Table 7. Band gap of some solids
Material	E_g (eV)
CsTe2O6	1.36
La2TiZnO6	3.9
V2O5	2.24
LaTiO3	0.2